The forbidden gap in Ba₂YInSe₅ amounts to 2.31 eV. Cd₅Te₄Se is characterized by a forbidden gap of 1.43 eV. PbS0.5Se0.5 (E_g = 0.33 eV) is a narrow-gap material. Consider AgGaSiSe₄, which has a forbidden gap of 2.63 eV.